GeBi₄Te₇ is a narrow-gap material. Its band gap is 0.21 eV.

The band gap in Zn0.9Ge0.9Ga0.2N2 amounts to about 3.05 eV.

CsGeI₃ (Eg = 1.6 eV) is a semiconductor.

Ag₂BaGeS₄ has a wider band gap (2.12 eV) than Ge0.825Sn0.175 (0.38 eV).

It takes approximately 5.76 eV to lift an electron across the band gap of CsGeB₃O₇.